thallium monosulfide
Bandgap: 0.9 eV

CdSc2S4
Bandgap: 2.3 eV

Cu3BiS3
Bandgap: 1.2 eV

Li2CdGeS4
Bandgap: 3.15 eV

Li2BaSnS4
Bandgap: 3.07 eV

indium(II) sulfide (InS)
Bandgap: 1.9 eV

calcium thioaluminate (CaAl2S4)
Bandgap: 4.63 eV

Ag8GeS6
Bandgap: 1.39 eV

PbSnS2
Bandgap: 1.05 eV

Na2SrSiS4
Bandgap: 3.87 eV